Laboratory data

composition & method & unit cell \\
\hline
La2LiRuO6 (P21/c, powder, 295 K) & experiment & a = 5.553 Å, b = 5.601 Å \\
HfTe3 (P21/m) & experiment & c = 10.052 Å \\
Cr2MoO6 (P42/mnm, powder, 4 K) & experiment & a = 4.587 Å, c = 8.811 Å \\
S (Fddd, powder, orthorhombic alpha, 10 K) & experiment & a = 10.352 Å, b = 12.682 Å, c = 24.394 Å \\
Co3Sn1.3In0.7S2 (R-3m) & experiment & a = 5.332 Å, c = 13.373 Å \\
Ni2MnGa (Pnnm, powder, orthorhombic 7M modulated martensite, 140 K) & experiment & a = 4.204 Å, b = 29.261 Å, c = 5.567 Å \\
Ta (Im-3m) & experiment & a = 3.306 Å, 18.06 Å³ per atom \\
Sc0.93V0.07N0.87O0.11 (Fm-3m, in the basal plane) & experiment & a = 4.472 Å \\
C12H6N2O2S2 (P21/c, 171 K) & experiment & a = 8.236 Å \\
La0.94Sr0.06GaO3 (Pnma) & experiment & c = 5.527 Å \\
C4H8N2O2S (P-1, 173 K) & experiment & a = 5.777 Å \\
C3H12PO5N6F (P1, 297 K) & experiment & 9.43 Å³ per atom \\
Si12Ni31 (P321) & experiment & a = 6.671 Å, c = 12.288 Å, 11.01 Å³ per atom \\
CeMn2Ge1.6Si0.4 (I4/mmm, 4 K) & experiment & a = 4.099 Å, c = 10.794 Å \\
MnPt5As (P4/mmm, tetragonal MgPt5As-type, 300 K) & experiment & a = 3.931 Å, c = 7.092 Å \\
NdGa2 (P6/mmm) & experiment & a = 4.275 Å, c = 4.275 Å, 22.55 Å³ per atom \\
C5H5Cl3Ti (P21/m, 296 K) & experiment & a = 6.589 Å, b = 10.395 Å, c = 6.69 Å \\
HfCuGe (I4/mmm) & experiment & c = 13.499 Å \\
C3S2O2F4 (P21/c) & experiment & 17.21 Å³ per atom \\
Ti0.908Nb0.2Al0.892 (P4/mmm) & experiment & c = 4.06 Å \\
LaCuO2.012 (R-3m) & experiment & a = 3.833 Å, c = 17.092 Å \\
AgHC2O2 (P21/c, 293 K) & experiment & 11.26 Å³ per atom \\
H4C2NO (Pbca, 113 K) & experiment & a = 6.671 Å, b = 9.316 Å, c = 8.714 Å, 8.46 Å³ per atom \\
TlF (Pma2) & experiment & a = 5.185 Å, b = 5.192 Å, c = 6.098 Å, 20.52 Å³ per atom \\
RbLiMo3O10 (Pnma, 296 K) & experiment & a = 8.532 Å, b = 7.552 Å, c = 13.582 Å, 14.59 Å³ per atom \\
AlPH4O6 (P21/c) & experiment & 8.68 Å³ per atom \\
C10H7F2IN2O (P-1, 150 K) & experiment & 11.90 Å³ per atom \\
ZnH18C6P2O8 (C2/c, 120 K) & experiment & 9.61 Å³ per atom \\
BiSBr0.6Cl0.4 (Pnma) & experiment & a = 8.041 Å, b = 4.035 Å, c = 9.852 Å \\
CeRh2Ga2 (P4/nmm, polycrystal, 295 K) & experiment & a = 4.332 Å, c = 9.72 Å \\
K3TeH (Pm-3m, powder) & experiment & a = 5.359 Å \\
TbCu2Si2 (I4/mmm, powder, 293 K) & experiment & a = 3.982 Å, c = 9.961 Å \\